LaOs4Sb12
Forbidden gap: 0 eV

B2OsSc
Forbidden gap: 0 eV

OsAs2
Forbidden gap: 0.9 eV

OsS2
Forbidden gap: 2.0 eV

Sb2Os
Forbidden gap: 0.2 eV

OsP2
Forbidden gap: 1.2 eV

Ca2Os2O7
Forbidden gap: 0.24 eV

OsSbS
Forbidden gap: 1.2 eV

OsTi
Forbidden gap: 0 eV

OsSi2
Forbidden gap: 1.4 eV